Si2Sb2Te5
Band gap: 0.62 eV

CdTeO3
Band gap: 3.9 eV

Hg3Te2Br2
Band gap: 2.7 eV

Cd0.9432Zn0.0568Te
Band gap: 1.55 eV

Se0.5Te0.5
Band gap: 0.75 eV

In8S2.82Te12.18
Band gap: 1.12 eV